For NaCu2O2, $E_g$ = 2.25 eV. Consider Ge0.969Ga0.026Mo0.005O2, which has a gap of 4.6 eV. For PbTa4O11, $E_g$ = 3.8 eV. How wide is the gap in zinc orthosilicate (Zn2SiO4)? It's around 5.4 eV. Sr2CdTeO6 has a wider gap (3.8 eV) than CaV2O4 (0.07 eV).